Values from experiment

When Ga2O3 (C2/m, Hall, 295 K) is measured, the electron mobility is 160 cm²/(V s).